| compound | unit cell, lab-measured |
|---|---|
| BiSCl0.194I0.806 (Pnma) | a = 8.452 Å, b = 4.143 Å, c = 10.15 Å |
| ZnC6O10N6H12 (P-1, 220 K) | 9.57 Å³ per atom |
| LiAg (Pm-3m) | a = 3.168 Å, 15.90 Å³ per atom |
| V2ZnO4 (Fd-3m) | a = 8.393 Å, 10.56 Å³ per atom |
| CaMnSi2O6 (C2/c) | 11.65 Å³ per atom |
| Ba9Au2O12 (Pnma) | a = 7.133 Å, b = 17.165 Å, c = 14.093 Å, 18.76 Å³ per atom |
| H3C2N2 (C2/c, 153 K) | 8.98 Å³ per atom |
| Cu1.95Zn1.00Ge0.37Si0.64Se4 (Pc) | b = 6.757 Å |
| MnSc2Se4 (Fd-3m, powder, cubic spinel, 20 K) | a = 11.087 Å |
| Co0.9Zn0.1Al2O4 (Fd-3m) | a = 8.091 Å |
| YbNiB4 (Pbam, 295 K) | a = 5.864 Å, b = 11.368 Å, c = 3.385 Å, 9.40 Å³ per atom |
| ScSn2 (I41/amd, 293 K) | a = 4.233 Å, c = 31.039 Å |
| TbNi12B6 (Cmc21) | a = 9.536 Å, b = 7.382 Å, c = 10.991 Å, 10.18 Å³ per atom |
| C50H58F2N4S2 (P-1, 293 K) | a = 7.156 Å, b = 7.847 Å, c = 21.207 Å |
| Bi0.8Sb1.2S3 (Pnma) | a = 11.328 Å |
| ZnB4O7 (Cmcm) | a = 10.85 Å, b = 6.489 Å, c = 5.173 Å |